HfGeTe4 has a band gap of 0.6 eV. Hf3Fe(CuS4)2 has a 0.22 eV band gap. What is the band gap of HfRh? It has none, as it is a metal. How wide is the band gap in HfS1.6Se0.4? It's approximately 1.73 eV. For hafnium trialuminide (HfAl3), the band gap is zero. Take the band gap of Hf3SeS5 to be about 1.73 eV.